KSmGeSe₄'s band gap is approximately 2.2 eV.

GeIrTi is a metal (E_g = 0 eV).

For UPt₄Ge₁₂, the band gap is zero.

Sr1.3Pb0.7GeSe4 is a semiconductor. Its band gap is around 1.65 eV.